Lu0.5Er0.5VO4 has a 3.68 eV gap. ErMo₆Se₈ is a metallic conductor, and has no gap.